Sb₂S₃ exhibits a band gap of 1.7 eV. KLaGeS₄ and Ag₂SO₄ have band gaps of 3.4 and 3.86 eV, respectively. For Cu2GeS0.6Se2.4, the band gap is 1.07 eV. Cu₂SrGeS₄'s band gap is 2.8 eV. Cu1.85Zn0.66Cd0.44SnS4.1 possesses a band gap of 1.41 eV.